TaIrGe
Band gap: 1.64 eV

Eu2Ga3Ir
Band gap: 0 eV

B2Ir3Th
Band gap: 0 eV

TaIrSn
Band gap: 2.4 eV

LaIrAs
Band gap: 0 eV

IrOsY
Band gap: 0 eV